| compound | electron mobility [cm²/(V s)], experimental |
|---|---|
| AlAs (F-43m, Hall, 295 K) | 294 |
| CoSb2.996Te0.004 (Im-3, 4.9e+18 carriers per cm³, Hall, 295 K) | 109 |
| Zn0.1Cd0.9S (P63mc, 2.2e+17 carriers per cm³, Hall, 300 K) | 250 |
| WSe2 (P63/mmc, 1e+17 carriers per cm³, Hall, 295 K) | 100 |